LaPd₂B₂C
Gap: 0 eV

C₁₀H₄N₄S₄
Gap: 2.61 eV

C₁₀H₈
Gap: 5.0 eV

C₈H₂₂N₂OBi₂I₈
Gap: 1.91 eV

LaPt₂B₂C
Gap: 0 eV

C₇H₈N₂O₂
Gap: 2.49 eV